Values from experiment

BaTiO3 (P4mm, powder): Slope of the ferroelectric (tetragonal to cubic) Curie temperature with Ti vacancy content delta in BaTi(1-delta)O(3-2delta), where each Ti vacancy is charge-compensated by two oxygen vacancies; negative means the vacancies lower it | experimental | value -820 K per unit delta